Experimental results

formula & method & Néel temperature [K] \\
\hline
DyGeRh (Pnma, by magnetic susceptibility, on a polycrystal) & experiment & 20.3 \\